For Y2O2S, the bandgap is about 4.7 eV.

The bandgap of SnSe0.67S0.3I0.03 (0.97 eV) is narrower than that of RbTaGeS5 (1.92 eV).

AgInS2 (chalcopyrite) is characterized by a bandgap of 1.9 eV.

Eg(In2S3) = 2.0 eV.

VS4 exhibits a bandgap of 1.0 eV.